Li2BaSnS4
Band gap: 3.07 eV

Li2MgGeO4
Band gap: 5.47 eV